[experimental] GaAgSe2 (I-42d): unit cell = a = 5.973 Å, c = 10.88 Å, 24.26 Å³ per atom